| Material | Eg (eV) |
|---|---|
| Nb6C5 | 0 |
| columbium | 0 |
| niobium digermanide | 0 |
| potassium triniobate (KNb3O8) | 3.7 |
| Nb4N3 | 0 |
| BaNbO2N | 1.7 |
| CsNbWO6 | 3.5 |
| RbPb2Nb3O10 | 2.6 |
| niobium trialuminide (Al3Nb) | 0 |
| Nb2P5 | 0 |